Nickel subsulphide is a metallic conductor, and has no band gap.

For Ni12P5, the band gap is zero.